[lab-measured] GeO2 (P3121, polycrystal, 100 K): Magnitude of the dipolar (anisotropic) muon hyperfine constant of paramagnetic neutral muonium (the light analogue of H) in the centre assigned to muonium trapped at an oxygen vacancy (H on an O site). Dilute limit, 100 K; opposite in sign to the contact term; the muon's value, not rescaled to the proton: value = 51 MHz
[lab-measured] KZnF3 (Pm-3m): Anisotropic fluorine superhyperfine constant Ap (uncertainty 5 MHz) of the Jahn-Teller elongated CuF6 unit of dilute Cu2+ on the Zn site of KZnF3 at low temperature, a measure of the spin transferred to the equatorial F 2p-sigma orbitals: value = 68 MHz